The energy gap is 3.48 eV for Cd(SbO3)2 and 0.17 eV for indium(III) antimonide (InSb).